Cu₃Pd
Bandgap: 0 eV

Pd₃Ag₂S
Bandgap: 0 eV

Rb₂PdC₂
Bandgap: 2.77 eV

YbPd
Bandgap: 0 eV

PdSe₂
Bandgap: 0.4 eV

PdTl₂
Bandgap: 0 eV